How wide is the band gap in Li₂SrSnS₄? It's 3.1 eV.

Li₃CuO₃ is known to have a band gap of around 0.88 eV.

Li₃Bi is characterized by a band gap of around 0.7 eV.

LiSrAlF₆ is an insulator whose band gap is 10.4 eV.

How wide is the band gap in LiBaF₃? It's 9.8 eV.

With a band gap of approximately 3.05 eV, LiBa₂InS₄ is a wide-gap material.